Nb3Ga
Band-gap energy: 0 eV

LiNb0.55Ta0.45O3
Band-gap energy: 3.97 eV

Os2Nb
Band-gap energy: 0 eV

NbB2
Band-gap energy: 0 eV

NbB
Band-gap energy: 0 eV

LaNb3O9
Band-gap energy: 3.22 eV